| Material | Band gap (eV) |
|---|---|
| GeS0.79Se0.21 | 1.49 |
| V2GeC | 0 |
| Cd4GeSe6 | 1.77 |
| TaGe0.5Si1.5 | 0 |
| LaRhGe3 | 0 |
| ZnGeN2 | 3.3 |
| URhGe | 0 |
| Ge3Rh5 | 0 |
| BaCdGeS4 | 2.58 |
| Cu2ZnSn0.5Ge0.5S4 | 1.94 |